Values from experiment

composition, source, unit cell
"CaV3O7 (Pnma, 137 K)", experimental, "a = 10.41 Å, b = 10.37 Å, c = 5.29 Å, 13.0 Å³ per atom"
CaFe0.14Co1.86Ge2 (I4/mmm), experimental, "a = 4 Å, c = 10.32 Å"
"Na2ZnP4H16O20 (P21/c, 298 K)", experimental, 9.9 Å³ per atom
"TeH6C2SBr4 (P-1, 120 K)", experimental, 18.3 Å³ per atom
"Mo5Si3 (I4/mcm, powder)", experimental, "a = 9.65 Å, c = 4.91 Å"
"NdP5O14 (P21/c, 230 K)", experimental, 12.8 Å³ per atom
TiFe0.95Al0.05 (Pm-3m), experimental, a = 2.98 Å
Ti6O11 (P-1), experimental, 10.5 Å³ per atom